CuGa0.95In0.05Se2 has a 1.65 eV band gap.

Sn2SbS1.8Se0.2I3 is a semiconductor with a band gap of about 1.6 eV.

Li2In2GeSe6's band gap is 2.3 eV.

The band gap in K2Ag2SnSe4 amounts to 1.8 eV.